Ti0.49V0.51C (Fm-3m) was studied experimentally, and its Young's modulus equals 469 GPa.